Reported measurements

As measured, Sr (Fm-3m) is found to have a longitudinal speed of sound of 2.7 km/s.
Mo2C (Pbcn, polycrystal) was studied experimentally, and its longitudinal speed of sound equals 6.906 km/s.
LuNi0.88Co0.12Sb (F-43m, 295 K) was studied experimentally, and its longitudinal speed of sound equals 4.602 km/s.
As measured, V3Si (Pm-3n) is found to have a longitudinal speed of sound of 7.116 km/s.
As measured, MgSiO3 (R-3) is found to have a longitudinal speed of sound of 10.01 km/s.
Au (Fm-3m, polycrystal, 295 K) was studied experimentally, and its longitudinal speed of sound equals 3.24 km/s.
As measured, Ti2AlN (P63/mmc, polycrystal) is found to have a longitudinal speed of sound of 8.7 km/s.
As measured, SrCl2 (Fm-3m, 195 K) is found to have a longitudinal speed of sound of 4.3 km/s.
As measured, RbBr (Fm-3m, at 298 K) is found to have a longitudinal speed of sound of 2.59 km/s.
ZnSb (Pbca, 300 K) was studied experimentally, and its longitudinal speed of sound equals 3.912 km/s.